Experimental results

By experiment, one obtains for Tb(NiGe)2 (I4/mmm, for Tb) an ordered moment of 9 μB.

By experiment, one obtains for MnO (R-3m, powder, for Mn, 2 K) an ordered moment of 4.61 μB.